What is the band gap of BaF2? It is around 10.59 eV.

Sr3Ti2O5F4 is a wide-gap material. Its band gap is approximately 3.51 eV.

K2SiF6 is an insulator. Its band gap is 9.6 eV.

PbClF is characterized by a band gap of 5.2 eV.